For Hg0.85Mn0.15Se, the gap is approximately 0.41 eV. With a gap of 2.21 eV, CuAl0.5Ga0.5Se2 is a semiconductor.